- Ga2Te5 (I4/m): Solubility limit of In on the Ga site of tetragonal Ga2Te5: the structure stays homogeneous as Ga2-xInxTe5 for x below this value (up to about 20% of the Ga atoms replaced by In): value (measured) 0.4 x in Ga2-xInxTe5